Reported measurements

[experimental] GaN (P63mc, 300 K): thermal conductivity = 125 W/(m K)
[experimental] Al2SiO5 (Pnma, polycrystal, 97% dense, 308 K): thermal conductivity = 10.8 W/(m K)
[experimental] SnS2 (P-3m1, nanostructure, 1 layer, in the basal plane, 295 K): thermal conductivity = 3.2 W/(m K)
[experimental] AgSbTe2 (Fm-3m, 300 K): thermal conductivity = 0.68 W/(m K)
[experimental] SrZn2Sb2 (P-3m1, polycrystal, subtracted, 330 K): thermal conductivity = 1.9 W/(m K)
[experimental] Y2Ti2O7 (Fd-3m, 295 K): thermal conductivity = 2.8 W/(m K)
[experimental] RuAs2 (Pnnm, polycrystal, 295 K): thermal conductivity = 16 W/(m K)
[experimental] KZnF3 (Pm-3m, 295 K): thermal conductivity = 5.5 W/(m K)
[experimental] CuInSe2 (I-42d, 300 K): thermal conductivity = 4.6 W/(m K)
[experimental] UO2 (Fm-3m, at room temperature): thermal conductivity = 9.7 W/(m K)
[experimental] Co2Ge3Te3 (R-3, polycrystal, 325 K): thermal conductivity = 2.3 W/(m K)
[experimental] Ga6Te10Pb (P3121, polycrystal, 98% dense, 298 K): thermal conductivity = 0.59 W/(m K)
[experimental] Ge3Pb5O11 (P3, 300 K): thermal conductivity = 0.75 W/(m K)
[experimental] Pb0.1Sn0.9Se0.1Te0.9 (Fm-3m, subtracted, 295 K): thermal conductivity = 1.14 W/(m K)
[experimental] GdVO4 (I41/amd, along c, 300 K): thermal conductivity = 12.3 W/(m K)
[experimental] Ba0.92Fe4Sb12.04 (Im-3, 97% dense, subtracted, 300 K): thermal conductivity = 2.15 W/(m K)
[experimental] ZrNiSn (F-43m, 300 K): thermal conductivity = 8.8 W/(m K)
[experimental] Si (Fd-3m, 295 K): thermal conductivity = 144 W/(m K)
[experimental] Pb0.2Sn0.8Te0.7Se0.3 (Fm-3m, subtracted, 295 K): thermal conductivity = 0.77 W/(m K)
[experimental] CrGeTe3 (R-3, polycrystal, subtracted, 300 K): thermal conductivity = 1.477 W/(m K)
[experimental] Gd2Hf2O7 (Fd-3m, polycrystal, 295 K): thermal conductivity = 1.8 W/(m K)
[experimental] CuP2 (P21/c, in the basal plane, subtracted, 300 K): thermal conductivity = 4.66 W/(m K)
[experimental] PbIn6Te10 (P3221, polycrystal, 298 K): thermal conductivity = 0.36 W/(m K)
[experimental] Ge (Fd-3m, 300 K): thermal conductivity = 58 W/(m K)
[experimental] PbTe0.1Se0.9 (Fm-3m, subtracted, 295 K): thermal conductivity = 1.2 W/(m K)
[experimental] Gd3Ga5O12 (Ia-3d, 295 K): thermal conductivity = 7.4 W/(m K)
[experimental] Cu0.01Bi2S3 (Pnma, subtracted, 295 K): thermal conductivity = 1.1 W/(m K)
[experimental] BiVO4 (C2/c, polycrystal, 96% dense, 295 K): thermal conductivity = 1.74 W/(m K)
[experimental] Pb0.1Sn0.9Se (Pnma, subtracted, 295 K): thermal conductivity = 0.67 W/(m K)
[experimental] KBr (Fm-3m, 300 K): thermal conductivity = 3.4 W/(m K)
[experimental] LiH (Fm-3m, 300 K): thermal conductivity = 15 W/(m K)
[experimental] AlN (P63mc, 295 K): thermal conductivity = 341 W/(m K)